SnZrSe₃ possesses a band gap of approximately 1.07 eV. For Na₄SnS₄, the band gap is about 3.25 eV. Take the band gap of BaGa₂SnSe₆ to be 1.95 eV. Take the band gap of SnIn₄S₈ to be 2.0 eV. For ZnSnP₂ (chalcopyrite), E_g = 1.66 eV. CeRhSn₂ has no band gap: it is a metal.